Q: What unit cell has been measured for NaTiSi2O6 (P-1, 160 K)?
A: 10.91 Å³ per atom.

Q: What unit cell has been measured for Bi2Te3 (R-3m, rhombohedral tetradymite, hexagonal setting)?
A: a = 4.386 Å, c = 30.495 Å.

Task: give the experimental result for Ba3NdRu2O9 (P63/mmc).
Answer: unit cell a = 5.925 Å, c = 14.764 Å, 14.96 Å³ per atom

Task: give the experimental result for Zr0.006Hf0.994SiO4 (I41/amd).
Answer: unit cell c = 5.956 Å

Q: What unit cell has been measured for C10H8CdCl2N2 (Pban, 120 K)?
A: a = 11.796 Å, b = 12.084 Å, c = 3.772 Å, 11.69 Å³ per atom.

Task: give the experimental result for C7H7CuNO6 (C2/c, 298 K).
Answer: unit cell 9.90 Å³ per atom

Task: give the experimental result for CuFe0.9878Mn0.0122O2 (R-3m, 3-layer polytype).
Answer: unit cell a = 3.035 Å, c = 17.168 Å

Q: What unit cell has been measured for Nb2AsC (P63/mmc, powder, 293 K)?
A: a = 3.322 Å, c = 11.911 Å.